Band gap
- PrAg₂In: 0 eV
- PrSi₂: 0 eV
- PrCrO₃: 3.2 eV
- PrRu₄Sb₁₂: 0 eV
- PrB₂Rh₂C: 0 eV
- Pr₃WO₆Cl₃: 3.34 eV
- Pr₂TeO₂: 2.6 eV
- Lu0.5Pr0.5VO4: 3.21 eV
- Pr₂O₃: 3.8 eV
- GeLaPt: 0 eV